When Gd2Mo2O7 (Fd-3m, powder, cubic pyrochlore, 300 K) is measured, the unit cell is a = 10.37 Å.

Researchers measured CsH7O4 (P21/c) and found that its unit cell is 10.8 Å³ per atom.

Researchers measured Cu2Se (F-43m) and found that its unit cell is a = 5.84 Å, 16.6 Å³ per atom.

When NaAu2 (Fd-3m) is measured, the unit cell is a = 7.85 Å, 20.2 Å³ per atom.

When V1.92Mn0.08AlC (P63/mmc) is measured, the unit cell is a = 2.91 Å, c = 13.14 Å.

Researchers measured Y2O3 (Ia-3, bixbyite) and found that its unit cell is a = 10.6 Å.

When Hg2P3Br (Pbcn) is measured, the unit cell is a = 8.01 Å, b = 8.9 Å, c = 7.82 Å.

Researchers measured MnC6S2NO5F6 (Pnma) and found that its unit cell is a = 12.04 Å, b = 10.23 Å, c = 10.43 Å, 15.3 Å³ per atom.

Researchers measured Ba3AlP3 (Cmce, 200 K) and found that its unit cell is c = 12.97 Å.

Researchers measured EuGa (P-1) and found that its unit cell is 27.5 Å³ per atom.

Researchers measured CaMnO3 (Pnma, powder) and found that its unit cell is a = 5.28 Å, b = 7.46 Å, c = 5.27 Å.

When YMn2Ge2 (I4/mmm, powder, 293 K) is measured, the unit cell is a = 3.98 Å.

Researchers measured CuAuF5 (P-1) and found that its unit cell is 13.7 Å³ per atom.

Researchers measured HoMg (Pm-3m) and found that its unit cell is a = 3.75 Å, 26.5 Å³ per atom.

Researchers measured Fe2TiAl (Fm-3m) and found that its unit cell is a = 5.88 Å.

Researchers measured YbC6 (P63/mmc, powder) and found that its unit cell is a = 4.32 Å, c = 9.21 Å.

Researchers measured H7C3NO2 (P21/c, 293 K) and found that its unit cell is 8.8 Å³ per atom.

Researchers measured CrH17N4Cl2O3 (P21/c) and found that its unit cell is 9.1 Å³ per atom.

When V7Pt18 (Fm-3m) is measured, the unit cell is a = 3.88 Å.

Researchers measured Ba17Dy16Zn8Pt4O57 (I4/m) and found that its unit cell is a = 22.91 Å, c = 5.73 Å, 14.7 Å³ per atom.

When Ba2FeMoO6 (Fm-3m) is measured, the unit cell is a = 8.07 Å, 13.1 Å³ per atom.

When Cr0.5W0.5 (Im-3m) is measured, the unit cell is a = 3.02 Å.

Researchers measured MgCrGaO4 (Fd-3m) and found that its unit cell is a = 8.27 Å.

Researchers measured LiGaSi2O6 (C2/c, 323 K) and found that its unit cell is 10.1 Å³ per atom.